Laboratory data

PrVO4 (I41/amd, powder) by measurement -> unit cell a = 7.37 Å, c = 6.47 Å